Some typical values of the bandgap are 1.38 eV for RuS1.96 and 2.52 eV for C30H38N2O2S2.